| Crystal | Band gap (eV) |
|---|---|
| CuTe2Br | 1.2 |
| Cu3TbS3 | 1.62 |
| KZrCuSe3 | 0.9 |
| Na3Cu4S4 | 0 |
| CuHgSCl | 1.52 |
| Li3CuO3 | 0.88 |
| Cu3TaS4 | 2.75 |
| Cu3YSe3 | 0.88 |
| Cu3Au | 0 |
| NaCu5S3 | 0.49 |